The valence and conduction bands of CeZn3P3 are separated by 0.37 eV.

The band gap of CeBe13 is 0 eV, as it is metallic.

CePd5Al2 is a metallic conductor, and has no band gap.

CeRu3Si2 is a metallic conductor, and has no band gap.

With a band gap of 6.46 eV, Cs2NaLu0.995Ce0.005Br6 is an insulator.

Take the band gap of Ce3Sb4Au3 to be 0.07 eV.

For CeIr3, the band gap is zero.

The band gap of CeMo2Si2C is 0 eV, as it is metallic.

CeIr2Si2 has no band gap: it is a metal.

How wide is the band gap in Ce2O3? It's 2.4 eV.